PdSn has no band gap: it is a metal. SnBr2 is a wide-gap material with a band gap of about 3.4 eV. What is the band gap of NaSn0.5Fe0.5S2? It is around 1.5 eV. C16H22Cl6F2N2Sn ($E_g$ = 4.24 eV) is a wide-gap material. For Sn1.03Te, the band gap is around 0.21 eV. For SnSe0.9Te0.1, $E_g$ = 0.76 eV.